Mo0.91W0.09Te2
Band gap: 0.98 eV

Ce2TeO2
Band gap: 2.1 eV

Sc6OsTe2
Band gap: 0 eV

GaTe0.65Se0.35
Band gap: 1.8 eV

Cd0.95Mn0.05Te
Band gap: 1.66 eV

PbTe0.65Se0.35
Band gap: 0.3 eV